Measured properties

Zr2Ni0.8Fe0.2 (I4/mcm, calorimetric) | measured | Debye temperature 230 K
Bi2PdPt (P63/mmc, hexagonal NiAs type, Pd and Pt randomly sharing one site, calorimetric) | measured | Debye temperature 165 K
HgSe (F-43m, elastic) | measured | Debye temperature 151 K
SrPb3 (P4/mmm, polycrystal, calorimetric) | measured | Debye temperature 135 K